It takes 1.6 eV to lift an electron across the gap of Ca₂ZnN₂.

With a gap of around 7.0 eV, CaO is an insulator.

CaAs₃ is characterized by a gap of 0.17 eV.

$E_g$(CaSnO₃) = 4.4 eV.